LaGaS2O is known to have a bandgap of about 3.0 eV.

CrNbO4 is a semiconductor with a bandgap of 2.39 eV.

Take the bandgap of H2O to be about 7.4 eV.

Gd2SO2 has a 4.6 eV bandgap.

Zn0.24Ga0.76N0.76O0.24 is characterized by a bandgap of 2.78 eV.

Gd2FeSbO7's bandgap is about 2.15 eV.

GaInO3 has a 3.3 eV bandgap.

TiSnO3 is known to have a bandgap of around 1.82 eV.

The accepted value for the bandgap of CuBi2O4 is about 1.75 eV.

Another example is AgIO3, with a bandgap of about 3.4 eV.